Experimental results

Sb2Te1.81Se1.19 (R-3m) | measured | unit cell a = 4.176 Å, c = 29.861 Å
HgI2 (Cmc21) | measured | unit cell a = 4.734 Å, b = 7.408 Å, c = 13.943 Å, 40.75 Å³ per atom
Hg3AsClO4 (P213) | measured | unit cell a = 8.398 Å, 16.45 Å³ per atom
Yb2Ga9Pd3 (P6522, 298 K) | measured | unit cell a = 7.608 Å, c = 28.508 Å, 17.01 Å³ per atom
KLiSi2O5 (P21, 150 K) | measured | unit cell 12.99 Å³ per atom
Mn2As (P4/nmm, tetragonal Cu2Sb-type) | measured | unit cell a = 3.78 Å, c = 6.28 Å
SrIr2B2 (Fddd) | measured | unit cell c = 10.723 Å
LiMnPO4 (Pnma, 150 K) | measured | unit cell a = 10.419 Å, b = 6.088 Å, c = 4.73 Å
LiPdGaF6 (P-31c) | measured | unit cell a = 5.057 Å, c = 9.237 Å
NiAg2H30C4N10O10 (P21/c, 293 K) | measured | unit cell 8.85 Å³ per atom
La0.875Sr1.125MnO4 (I4/mmm, 295 K) | measured | unit cell a = 3.814 Å, c = 12.938 Å
CsCdBr3 (Pm-3m) | measured | unit cell a = 5.33 Å, 30.28 Å³ per atom
Y0.744Nd0.003Sm0.008Gd0.039Tb0.010Dy0.071Ho0.036Er0.015Tm0.005Yb0.033Lu0.016Pb0.002Th0.015U0.003P0.861As0.102Si0.012O4 (I41/amd) | measured | unit cell a = 6.901 Å, c = 6.045 Å
H6C4S3N2 (P21/c, 295 K) | measured | unit cell 12.83 Å³ per atom
C10H8Br2CdN2 (Pban, 293 K) | measured | unit cell a = 11.786 Å, b = 12.528 Å, c = 3.91 Å, 12.55 Å³ per atom
C15H6O2 (P-1, 298 K) | measured | unit cell 9.88 Å³ per atom
CdC6O4N2H2 (P21/c, 292 K) | measured | unit cell 11.26 Å³ per atom
YS (Fm-3m) | measured | unit cell a = 5.487 Å, 20.65 Å³ per atom
BaY2ZnO5 (Pnma) | measured | unit cell a = 12.324 Å, b = 5.706 Å, c = 7.068 Å, 13.81 Å³ per atom
BaAlF5 (P21) | measured | unit cell 13.47 Å³ per atom
LaSi2Au2 (I4/mmm) | measured | unit cell a = 4.337 Å, c = 10.18 Å, 19.15 Å³ per atom
Sn0.939Pd1.878Au0.183 (Pnma) | measured | unit cell a = 5.608 Å, b = 4.436 Å, c = 8.132 Å
BaAgBi (P63/mmc) | measured | unit cell a = 4.953 Å, c = 9.146 Å, 32.39 Å³ per atom
Er5Sb3 (Pnma) | measured | unit cell a = 11.662 Å, b = 9.136 Å, c = 8.007 Å, 26.66 Å³ per atom
C10H20N6NiO8S2 (P-1, 293 K) | measured | unit cell 9.36 Å³ per atom
CaNi1.97As2 (I4/mmm) | measured | unit cell a = 4.055 Å, c = 9.921 Å
Nb3CrSe6 (P6322, powder) | measured | unit cell a = 5.976 Å, c = 12.567 Å
Au0.91Ni0.09Sn4 (Ccce) | measured | unit cell a = 6.523 Å, b = 11.676 Å, c = 6.485 Å
BaBPO5 (P3221) | measured | unit cell a = 7.114 Å, c = 6.993 Å, 12.77 Å³ per atom
SmFe4Cu3O12 (Im-3, 100 K) | measured | unit cell a = 7.376 Å, 10.03 Å³ per atom
Er2Si2O7 (P21/c, powder, monoclinic D-type, P21/b setting, 10 K) | measured | unit cell a = 4.693 Å, b = 5.559 Å, c = 10.794 Å
Nb1.101Mn0.213Co1.686 (Fd-3m) | measured | unit cell a = 6.831 Å